Sr₂SnS₃F₂
Bandgap: 3.06 eV

SrCu₂O₂
Bandgap: 3.3 eV

Sr(SbO₃)₂
Bandgap: 5.0 eV

SrPd₂As₂
Bandgap: 0 eV

Sr₂WO₅
Bandgap: 4.0 eV

strontium pyroniobate (Sr₂Nb₂O₇)
Bandgap: 3.9 eV

MgSrSnSe₄
Bandgap: 1.8 eV

BaSrTa₂(NO₂)₂
Bandgap: 1.95 eV

strontium tetraborate
Bandgap: 10.33 eV

strontium yttrium oxide
Bandgap: 6.1 eV